Some typical values of the gap are 3.16 eV for SrGeOSe2, 2.0 eV for PrO2, 1.8 eV for ZnBi2O6, 1.69 eV for AgIO4, 0.99 eV for Bi2OS2, 3.16 eV for Ti0.997V0.003O2, 4.43 eV for BaMoO4, 5.05 eV for Ca2SnO4, 5.6 eV for LaAlO3 and 8.5 eV for Be2SiO4.